Measured properties

Task: give the experimental result for TiMnO3 (R3c, powder, 300 K).
Answer: bulk modulus 179 GPa

Q: What bulk modulus has been measured for Fe (Im-3m)?
A: 168 GPa.